Going from thallium indium selenide (TlInSe2) to Li2In2SiS6, the band gap rises from 1.21 eV to 3.61 eV. For Ag2In2GeSe6, $E_g$ = 1.55 eV. The valence and conduction bands of copper indium diselenide (CuInSe2) are separated by 1.02 eV. Sr2TaInO6 has a wider band gap (3.84 eV) than Ga0.51In0.49P (1.9 eV). The valence and conduction bands of diindium trioxide (In2O3) are separated by 2.8 eV. For indium germanate (In2Ge2O7), $E_g$ = 4.43 eV. The accepted value for the band gap of Ba2BiInS5 is around 1.55 eV. Ce2PdIn8 has a band gap of 0 eV. It is a metal.